Reported measurements

According to lab measurements, Y2.94Ca0.06GaO6 (Cmc21, 97.61% dense, 295 to 1273 K) has a linear thermal expansion coefficient of 10.7 10⁻⁶/K.

In the laboratory, SrWO4 (I41/a, in the basal plane, 303 K) shows a linear thermal expansion coefficient of 5.86 10⁻⁶/K.

According to lab measurements, Lu (P63/mmc, along c, 295 K) has a linear thermal expansion coefficient of 20 10⁻⁶/K.

In the laboratory, Co (P63/mmc, polycrystal, 298 K) shows a linear thermal expansion coefficient of 13 10⁻⁶/K.

According to lab measurements, La2Zr2O7 (Fd-3m, polycrystal, 98.75% dense, 295 to 1473 K) has a linear thermal expansion coefficient of 8.816 10⁻⁶/K.

According to lab measurements, Ga2O3 (C2/m, powder, along b, 295 K) has a linear thermal expansion coefficient of 3.88 10⁻⁶/K.

In the laboratory, Mn (I-43m, 298 K) shows a linear thermal expansion coefficient of 21.7 10⁻⁶/K.